The conduction band of Cs2Au2Br6 lies approximately 1.6 eV above its valence band.

BeAu has a bandgap of 0 eV. It is a metal.

For U3Au3Sn4, the bandgap is zero.

FeAs2 is known to have a bandgap of approximately 0.2 eV.

Li0.2Na0.8AsSe2 has a bandgap of around 1.57 eV.

Rb7NbAs4 is characterized by a bandgap of 1.8 eV.

The bandgap is 2.2 eV in AgCdAsS3, against 1.3 eV in Tl3AsSe3.

The bandgap of AgAsS2 is 2.08 eV.

How wide is the bandgap in As2O3? It's approximately 4.0 eV.